Band gap
- Cu0.88Ga0.815Ge0.17S2: 2.15 eV
- GeAs2: 1.06 eV